The accepted value for the forbidden gap of LiNb0.3Ta0.7O3 is 4.09 eV.

What is the forbidden gap of Li0.02Mg0.99Zr0.99N2? It is 2.0 eV.

Li2ZnSnSe4 (E_g = 2.0 eV) is a semiconductor.

What is the forbidden gap of Li2PdO3? It is about 2.29 eV.

LiNiO2's forbidden gap is 0.4 eV.

With a forbidden gap of approximately 4.1 eV, LiNb0.75Ta0.25O3 is a wide-gap material.